EuAg2 (Imma) by measurement -> unit cell a = 4.753 Å, b = 7.488 Å, c = 8.164 Å, 24.21 Å³ per atom
Pb0.77Sr0.23Se (Fm-3m, rock salt) by measurement -> unit cell a = 6.156 Å
AlHO2 (Pnma) by measurement -> unit cell a = 9.421 Å, b = 2.845 Å, c = 4.401 Å, 7.37 Å³ per atom
Ba2FeWO6 (I4/m, powder, 295 K) by measurement -> unit cell a = 5.755 Å, c = 8.125 Å
CoSO4(H2O) (C2/c, monoclinic kieserite type (alpha), C2/c setting, 293 K) by measurement -> unit cell a = 6.97 Å, b = 7.595 Å, c = 7.632 Å
CuBi2O4 (P4/ncc, powder) by measurement -> unit cell a = 8.501 Å, c = 5.816 Å
Ti2InC (P63/mmc, polycrystal) by measurement -> unit cell a = 3.134 Å, c = 14.077 Å
C4H9O2NS (P-1, 295 K) by measurement -> unit cell 8.93 Å³ per atom
Ba3InCl3F6 (P63/m, 293 K) by measurement -> unit cell a = 10.131 Å, c = 5.931 Å, 20.28 Å³ per atom
ScFeO3 (R3c, powder) by measurement -> unit cell a = 5.197 Å, c = 13.936 Å
C12H12O4 (C2/m, 293 K) by measurement -> unit cell a = 13.58 Å, b = 6.437 Å, c = 5.895 Å
Rb2U2B12O23F6 (P1, 100 K) by measurement -> unit cell 12.62 Å³ per atom
Pt (Fm-3m) by measurement -> unit cell a = 4.028 Å, 16.34 Å³ per atom
TlBS3 (P21/c) by measurement -> unit cell a = 6.874 Å, b = 11.739 Å, c = 5.775 Å
Sr0.17Ca0.83Co2Ge2 (I4/mmm) by measurement -> unit cell a = 4.007 Å, c = 10.361 Å
CaPtAs (I41md, tetragonal noncentrosymmetric CaPtAs type) by measurement -> unit cell a = 4.18 Å, c = 43.7 Å